## Re (P63/mmc, polycrystal, 300 K): Slope of the longitudinal sound speed of polycrystalline hcp Re against density under compression at room temperature, dvp/drho (positive: faster when compressed), linear Birch's-law fit from 20.8 g/cm3 and 5.30 km/s at ambient pressure to 30.24 g/cm3 (230 GPa)
Measured results
value: 0.313 (m/s)/(kg/m3)